| Compound | Gap (eV) |
|---|---|
| Sn1.03Te | 0.21 |
| CsInSn2S6 | 2.47 |
| BaGa2SnSe6 | 1.95 |
| Cu2ZnSnS1.84Se2.16 | 1.27 |
| KInSn2S6 | 2.17 |
| Ce3Sn | 0 |